What is the band gap of U3Ir? It has none, as it is a metal.

Uranium trisilicide (USi3) is a metallic conductor, and has no band gap.

UIr2Zn20 is a metal, with no band gap.

Uranium digermanide (UGe2) is metallic, so its band gap is 0 eV.

Tm(IO3)3 is a wide-gap material with a band gap of around 4.1 eV.

B4Ir4Tm is metallic, so its band gap is 0 eV.